Table 2. Band-gap energy of some solids
Material	Eg (eV)
Li0.02Mg0.99Zr0.99N2	2.0
LiBr	7.6
Li2O2	3.0
LiAsSe2	1.06
LiNiPO4	5.1
Li3PO4	8.0
LiVO3	3.1
Cs2LiYCl6	7.5
LiInO2	4.0
LiYF4	10.3